For LuMo6S8, the band gap is zero. DyMo6S8 is a metal, with no band gap. The band gap of Bi4MoWO12 (2.59 eV) is narrower than that of molybdenum trioxide (MoO3) (3.0 eV). Mo5Ge3 is metallic, so its band gap is 0 eV. The band gap of Ga2Mo2C is 0 eV, as it is metallic. NaAl(MoO4)2's band gap is about 4.5 eV. For molybdenum diarsenide, the band gap is zero. How wide is the band gap in Ca0.95Mn0.05MoO4? It's approximately 3.76 eV. The accepted value for the band gap of AgLu(MoO4)2 is approximately 3.08 eV.